Some typical values of the band gap are 0.4 eV for Hg2GeTe4, 0.9 eV for Cu2HgSnS4, 1.03 eV for Hg0.316Cd0.684Se, 1.26 eV for Tl2SnHgSe4, 0 eV for Hg2Na and 0.22 eV for Cd0.2945Hg0.7055Te.